SiC (α)
Band-gap energy: 3.0 eV

Ca2Si5N8
Band-gap energy: 4.96 eV